cadmium diphosphide (CdP₂)
Band gap: 2.02 eV

Mo₄P₃
Band gap: 0 eV

Ca₅(PO₄)₂(SiO₄)
Band gap: 5.16 eV

boron thiophosphate
Band gap: 3.3 eV

boron subphosphide
Band gap: 3.3 eV

Pb₃P₂S₈
Band gap: 2.4 eV

HfRuP
Band gap: 0 eV

ScV0.4P0.6O4
Band gap: 3.61 eV

Rb₂CdP₂Se₆
Band gap: 2.58 eV

Eu₃InP₃
Band gap: 0.5 eV